Values from experiment

formula & method & value [A^3 per % of V replaced] \\
\hline
Mg3V2O8 (Cmce, powder, 298 K): Mean increase in the volume of the conventional cell of Mg3V2O8 (four formula units, 576.6 A^3 undoped) for each 1% of V atoms replaced by Nb, from 0 to 4% Nb, at 298 K & experiment & 0.45 \\